Measured properties

Task: give the experimental result for Ba2Sb2O2S3 (C2/c, powder, diffuse reflectance, 295 K).
Answer: band gap 2.8 eV

Q: What band gap has been measured for Cs2LiVO4 (Cmc21, powder, orthorhombic Cmc21, UV-vis-NIR diffuse reflectance)?
A: 3.7 eV.

Q: What band gap has been measured for NaNbO3 (Pbcm, spectroscopic ellipsometry, 295 K)?
A: 3.8 eV.

Task: give the experimental result for BaLa2Ti3O10 (C222, powder, diffuse reflectance).
Answer: band gap 3.3 eV

Q: What band gap has been measured for TiO2 (C2/m, nanostructure, monoclinic TiO2(B), UV-Vis diffuse reflectance)?
A: 3.3 eV.

Q: What band gap has been measured for MgSiP2 (I-42d, chalcopyrite, UV-vis-NIR transmittance)?
A: 2.3 eV.

Task: give the experimental result for RbF (Fm-3m).
Answer: band gap 10.3 eV

Q: What band gap has been measured for AgCl (Fm-3m)?
A: 3.2 eV.

Q: What band gap has been measured for ZnSiAs2 (I-42d, experimental pseudodirect gap quoted from Landolt-Börnstein)?
A: 1.7 eV.

Q: What band gap has been measured for Bi2Se2.64S0.36 (R-3m, film, Tauc plot of Kubelka-Munk reflectance)?
A: 0.4 eV.

Q: What band gap has been measured for Zn2SiO4 (R-3, film)?
A: 5.5 eV.

Q: What band gap has been measured for HfS2 (P-3m1)?
A: 1.7 eV.